composition & method & value [meV/atom] \\
\hline
Au (Fm-3m): Enthalpy of mixing of the disordered fcc Au-Ag solid solution at 50 at.% Ag, per atom, relative to pure fcc Au and Ag (negative means mixing releases heat) & experiment & -48 \\
Ni (Fm-3m, 1150 K): Enthalpy of mixing of the disordered fcc Ni0.5Au0.5 solid solution (50 at.% Au) from pure solid Ni and Au, per alloy atom, by calorimetry at 1150 K; positive means mixing absorbs heat & experiment & 76 \\
Au (Fm-3m): Enthalpy of mixing of the disordered fcc Ag-Au solid solution at 50 at.% Ag (concentrated, not the dilute limit), per atom of alloy, relative to pure solid Au and Ag. Negative means that mixing is exothermic & experiment & -48 \\
Cu (Fm-3m, 720 K): Enthalpy of mixing of the disordered fcc Cu-Au solid solution with 25 at.% Au at 720 K, per atom of alloy, relative to pure solid Cu and Au; negative is exothermic & experiment & -46 \\